Some typical values of the band gap are 0 eV for EuNiGe3, 0 eV for MnGe, 0.64 eV for Ba2Cr4GeSe10 and 1.0 eV for BaGe2.